Laboratory data

Researchers measured GdRh3B (Pm-3m, polycrystal, 295 K) and found that its resistivity is 90 μΩ cm.
When NaAlSi (P4/nmm, anti-PbFCl type, tetragonal, in the basal plane, 300 K) is measured, the resistivity is 900 μΩ cm.
When K0.95Ni1.86Se2 (I4/mmm, tetragonal ThCr2Si2-type, in the basal plane, 295 K) is measured, the resistivity is 256 μΩ cm.